Trinickel disulphide (Ni₃S₂) is a metallic conductor, and has no gap.

Consider Li₂NiSn₃S₈, which has a gap of 1.35 eV.